Another example is Ga1.2In0.8O3, with a band gap of 3.82 eV.

In8S2.82Te12.18 is known to have a band gap of around 1.12 eV.